Some typical values of the energy gap are 0.82 eV for Mg₃Sb₂ and 0.31 eV for MnSb₂Se₄.